CsPb2Cl3.57Br1.43 is characterized by a band gap of 4.1 eV. Silver monobromide is a semiconductor whose band gap is around 2.6 eV. For Pb4SeBr6, $E_g$ = 1.6 eV. C16H22Br6F2N2Sn exhibits a band gap of 2.58 eV.